It takes around 3.9 eV to lift an electron across the band gap of SnCl2.

The accepted value for the band gap of Si0.096Ge0.882Sn0.022 is approximately 0.74 eV.